La₃Sn₅
Energy gap: 0 eV

HfNiSn
Energy gap: 0.49 eV